Laboratory data

## Na3Co2SbO6 (C2/m): Néel temperature of single crystals, below which the Co spins order antiferromagnetically with k = (1/2, 1/2, 0): zigzag order within each honeycomb plane, with successive planes stacked in phase along c
Experimental results
value: 5 K

## MnSi (P213): Helimagnetic ordering temperature under a hydrostatic pressure of 1.25 GPa (about 30 K at ambient pressure)
Experimental results
value: 10.06 K

## Co3(SnS)2 (R-3m): Curie temperature of the ferromagnetic order (easy axis c), measured in 200 Oe
Experimental results
value: 175 K

## Pr(MnSi)2 (I4/mmm): Curie temperature (antiferromagnetic to ferromagnetic order of the Mn sublattice on cooling) of PrMn2SiGe, with half of the Si replaced by Ge (x = 0.5); unsubstituted PrMn2Si2 is an antiferromagnet
Experimental results
value: 305 K